What is the band gap of Hg3AsS4Cl? It is around 2.41 eV. CsHgSbSe3 is characterized by a band gap of 1.65 eV. For Rb2Hg6S7, E_g = 1.55 eV. Cs2HgSe2 has a band gap of around 2.9 eV. For HgBr2, the band gap is about 3.6 eV. Cd0.277Hg0.723Te has a band gap of around 0.2 eV.